The valence and conduction bands of lutetium vanadate are separated by about 3.8 eV.

Ir2Lu has no energy gap: it is a metal.

Lutetium monobismuthide (LuBi) has no energy gap: it is a metal.

What is the energy gap of Lu0.5Pr0.5VO4? It is approximately 3.21 eV.

With an energy gap of 1.56 eV, PrLuSe3 is a semiconductor.

LuGa3 has an energy gap of 0 eV. It is a metal.